The band-gap energy is 3.1 eV for RbVO₃, 2.7 eV for Bi₂InNbO₇, 2.7 eV for BiTaO₄ and 3.09 eV for Ba₂V₂O₇.